Laboratory data

formula	value (experimental) [kJ/mol]
CeO2 (Fm-3m, powder): Mean partial molar enthalpy of oxygen incorporation (per mole of O atoms from O2 gas; negative is exothermic) in CeO2 with 20% of Ce replaced by Pr, at oxygen deficiency δ = 0.103 to 0.168, where all Pr is 3+ and it is Ce3+ that is oxidised	-340